Measured properties

## ZrNiSn (F-43m, 295 K)
Experimental results
thermal conductivity: 18 W/(m K)

## HfSiO4 (I41/amd, polycrystal, 97.6% dense, 303 K)
Experimental results
thermal conductivity: 13.3 W/(m K)

## CoSb3 (Im-3, 300 K)
Experimental results
thermal conductivity: 10 W/(m K)

## Y3Al5O12 (Ia-3d, 300 K)
Experimental results
thermal conductivity: 12.9 W/(m K)

## Cs2Sn(ICl)2 (I4/mmm, 300 K)
Experimental results
thermal conductivity: 0.6 W/(m K)

## BaZn2Sb2 (Pnma, subtracted, 295 K)
Experimental results
thermal conductivity: 1.6 W/(m K)

## GdVO4 (I41/amd, in the basal plane, 295 K)
Experimental results
thermal conductivity: 8.5 W/(m K)

## In0.70Ga0.30N (P63mc, film, 500 nm, 295 K)
Experimental results
thermal conductivity: 4.1 W/(m K)